Band gap
- Nb0.6Ru0.4: 0 eV
- Nb5Ge3: 0 eV
- Sr2GaNbO6: 3.8 eV
- Nb3In: 0 eV
- Sr5Nb4O15: 4.04 eV
- Nb3B4: 0 eV
- NbAgSe2O7: 3.12 eV
- Nb3O7F: 3.39 eV
- KNb3O8: 3.7 eV
- Nb3As: 0 eV